Eu(ZnAs)2 is known to have a band gap of about 1.12 eV. La4As3 is a metal ($E_g$ = 0 eV). In0.99Ga0.01As has a 0.41 eV band gap. Ba2As2S4.8Se0.2 possesses a band gap of 1.92 eV.